In1.6Ga0.4HgSe4
Energy gap: 1.69 eV

BaIn2Se4
Energy gap: 2.62 eV

InPb
Energy gap: 0 eV

CuGa0.95In0.05S2
Energy gap: 2.41 eV

Ti2In5
Energy gap: 0 eV

InSb2S4Cl
Energy gap: 1.8 eV

InTl
Energy gap: 0 eV

AgIn0.95Sn0.05O2
Energy gap: 2.05 eV

LuIn3
Energy gap: 0 eV

Ba3ScInO5Cu2S2
Energy gap: 2.41 eV